Experimental results

[experimental] ReB2 (P63/mmc, a Vickers hardness, under 4.9 N, by micro-indentation, on a polycrystal): hardness = 29.3 GPa
[experimental] Ir3Si (I4/mcm, a Vickers hardness, under 0.1 N, by microindentation, on an Ir/SiC diffusion couple): hardness = 11.5 GPa